TlSn2I5
Bandgap: 2.14 eV

SnS0.83Se1.17
Bandgap: 1.53 eV

SrSn(PO4)2
Bandgap: 3.76 eV

SnTe(PbSe)4
Bandgap: 0.14 eV

CuCrSnSe4
Bandgap: 0.5 eV

SnS1.6Se0.4
Bandgap: 1.9 eV

Li2ZnSnS4
Bandgap: 2.87 eV

Cu2.05Mn0.98Sn0.99Se4
Bandgap: 1.21 eV

Cu2BaSnSe2S2
Bandgap: 1.63 eV

Nb2Sn2O7
Bandgap: 2.3 eV